Band-gap energy
- LaVO3: 1.1 eV
- NdVO4 (zircon): 3.72 eV